| Crystal | Band gap (eV) |
|---|---|
| CsZnLaTe3 | 2.12 |
| RbLaTa2O7 | 3.88 |
| CdLa2O2Se2 | 3.3 |
| LaCoPO | 0 |